Reported measurements

| composition | value [A], measured |
|---|---|
| TiZnO3 (R-3, powder): Longer of the two (Zn,Mg)-O bond lengths, averaged over Zn and Mg on the shared site, in ilmenite ZnTiO3 with 20% of the Zn replaced by Mg (absolute length; it shortens as Mg is added, to 2.189 A at 90% Mg) | 2.258 |
| Ba(NiAs)2 (I4/mmm, powder, 300 K): Approximate c lattice constant of tetragonal BaNi2As2 at the kink in its near-linear decrease with pressure, near 8 GPa at 300 K (c is about 11.62 A at ambient pressure) | 10.8 |
| NbPO5 (Pnma): Lattice constant a (= b) of the tetragonal P4/n polymorph of NbPO5 (the value in that phase itself, not a difference from the Pnma phase) | 6.3873 |
| Y2Si2O7 (C2/m, powder): Lattice constant c of Y2Si2O7 in the gamma form (P21/c, two formula units per cell) instead of the C2/m beta form; the absolute value in the P21/c cell, not a difference | 5.5822 |